RuBi3
Band gap: 0 eV

dibismuth tritelluride (Bi2Te3)
Band gap: 0.15 eV

Bi0.3Sb1.7Te3
Band gap: 0.2 eV

ZnBi12O20
Band gap: 2.69 eV